| Material | Forbidden gap (eV) |
|---|---|
| Sr2YNbO6 | 3.9 |
| SrPd2Sb2 | 0 |
| Sr2PbO4 | 1.75 |
| BaSrTa2(NO2)2 | 1.95 |
| SrSnO3 | 4.16 |
| Sr3GeOS4 | 4.1 |
| SrCl2 | 7.5 |
| SrPd3O4 | 0.22 |
| SrZnSnSe4 | 2.14 |
| Sr2Ni0.2Zn0.8TeO6 | 4.05 |